E_g(Li2B4O7) = 10.1 eV. LaMg6Ga6S16 has a 3.0 eV band gap.